The accepted value for the band gap of Cu1.95Zn1.1Sn0.96Se4 is 1.01 eV.

With a band gap of 3.4 eV, ZnPS3 is a wide-gap material.

How wide is the band gap in zinc phosphide? It's approximately 1.5 eV.

ZnDy2S4 is known to have a band gap of 3.1 eV.